Laboratory data

composition	ordered moment (experimental) [μB]
La2Co2Se2O3 (I4/mmm, at 10 K, by neutron diffraction, on a powder, for Co)	3.5
MnSi (P213, cubic B20, for Mn, 0 K)	0.4
Cu3Nb2O8 (P-1, powder, triclinic, polar helicoidal magnetic phase, for Cu, 1.6 K)	0.69
Cu2MnSnS4 (I-42m, at 2 K, by neutron diffraction, on a single crystal, for Mn)	4.28
Mn3Sn2 (Pnma, powder, for Mn)	3
Gd3Ni2 (C2/m, polycrystal, for Gd, 5 K)	7
FePt (P4/mmm, by neutron diffraction, on a bulk sample, for Fe)	2.8
KFeF3 (Pm-3m, for Fe)	4.42
Sm2Ti2O7 (Fd-3m, at 0.05 K, by neutron diffraction, on a single crystal, for Sm)	0.44
Mn3AgN (Pm-3m, powder, for Mn, 4.2 K)	3.1
LaV0.04Cr0.96Ge3 (P63/mmc, hexagonal perovskite type, for Cr, 2 K)	0.91
FeF3 (Fd-3m, by neutron scattering, for Fe)	3.32
CeRh0.77Co0.23In5 (P4/mmm, for Ce, 1.5 K)	0.59
CaFe(GeO3)2 (C2/c, powder, for Fe, 4 K)	4.4
Pr3Fe3Sb7 (P63/m, powder, for Fe, 7 K)	1.7
CrO6OsSr2 (R-3, give or take 0.3, at 2 K, by neutron diffraction, on a powder, for Cr)	2.03